Measured properties

[experimental] KCSN (Pbcm): unit cell = a = 6.66 Å, b = 6.63 Å, c = 7.58 Å, 20.9 Å³ per atom
[experimental] MgCd(CO3)2 (R-3c): unit cell = a = 4.78 Å, c = 15.7 Å
[experimental] LaNiSi (I41md, powder): unit cell = a = 4.18 Å, c = 14.08 Å
[experimental] CsCdBr3 (P63mc, 293 K): unit cell = a = 7.73 Å, c = 6.74 Å, 34.9 Å³ per atom
[experimental] EuMn2O5 (Pbam): unit cell = a = 7.39 Å, b = 8.56 Å, c = 5.69 Å, 11.3 Å³ per atom
[experimental] NiBr2 (R-3m): unit cell = a = 3.72 Å, c = 18.34 Å, 24.5 Å³ per atom
[experimental] HgAu2F8 (P4/mcc): unit cell = a = 5.76 Å, c = 10.42 Å, 15.7 Å³ per atom
[experimental] Na2NbF6 (P42/mnm): unit cell = a = 5.04 Å, c = 10.28 Å, 14.5 Å³ per atom
[experimental] BiTeBr (P3m1, powder, 295 K): unit cell = a = 4.25 Å, c = 6.45 Å
[experimental] BaTi0.872Sc0.128O2.938 (P63/mmc, 6-layer polytype, 295 K): unit cell = a = 5.76 Å, c = 14.09 Å
[experimental] ZnP2H11C3NO7 (P-1, 110 K): unit cell = 9.2 Å³ per atom
[experimental] C2H3O2 (P21/c, 260 K): unit cell = 8.8 Å³ per atom
[experimental] H4C5O2 (Pna21, 150 K): unit cell = a = 19.26 Å, b = 3.89 Å, c = 5.9 Å, 10.0 Å³ per atom
[experimental] LiNb0.75Ta0.25O3 (R3c): unit cell = a = 5.15 Å, c = 13.82 Å
[experimental] LiAl0.65Fe0.35Si2O6 (C2/c, 295 K): unit cell = a = 9.53 Å, b = 8.48 Å, c = 5.25 Å
[experimental] BaSr4Ta4O15 (P-3m1): unit cell = a = 5.69 Å, c = 11.64 Å
[experimental] Bi2Rh (P21/c): unit cell = a = 6.92 Å, b = 6.79 Å, c = 6.96 Å
[experimental] Ba2MgUO6 (Fm-3m): unit cell = a = 8.38 Å
[experimental] GaAs0.9832N0.0168 (F-43m, film): unit cell = a = 5.63 Å
[experimental] Sc2TiO5 (Cmcm): unit cell = a = 3.85 Å, b = 10.13 Å, c = 10.29 Å
[experimental] Mn2Fe3Si3 (P63/mcm, powder, 270 K): unit cell = a = 6.83 Å, c = 4.74 Å
[experimental] Nb0.7Ti0.3Se2 (P-3m1): unit cell = a = 3.49 Å, c = 6.16 Å
[experimental] IrBi2 (P21/c, powder): unit cell = a = 6.9 Å, b = 6.79 Å, c = 6.96 Å
[experimental] C5H3N4 (P21/c, 150 K): unit cell = 10.3 Å³ per atom